W5SiB2 is a metal ($E_g$ = 0 eV). Sr2WO5's energy gap is about 4.0 eV. Cu2WO4 has a 1.97 eV energy gap. For silver tungstate (Ag2WO4), the energy gap is around 3.21 eV.